The band gap of BaZr0.96Fe0.04O3 is about 3.4 eV.

For Ge₂Zr, the band gap is zero.

BaZr0.92Fe0.08O3 is a wide-gap material with a band gap of about 3.2 eV.

What is the band gap of NiZr₂? It has none, as it is a metal.